Gd2FeSbO7
Band gap: 2.15 eV

Gd2CuO4
Band gap: 1.41 eV